KBiP₂S₆ has a 2.3 eV bandgap. E_g(Bi₂Ga₄O₉) = 2.75 eV. Bismuth iron chromium oxide (Bi₂FeCrO₆) has a 1.5 eV bandgap. BiCuSeO's bandgap is 0.8 eV.